FeAsSe
Band gap: 0.6 eV

Ca5As2(NH)2
Band gap: 2.01 eV

Yb2Ni12As7
Band gap: 0 eV

rhodium diarsenide
Band gap: 1.15 eV